Some typical values of the band gap are 1.0 eV for YTiO3, 2.81 eV for Ti0.95Zr0.05O2, 3.63 eV for Ba3S(GeOS3) and 0.4 eV for Sr(RuO3)2.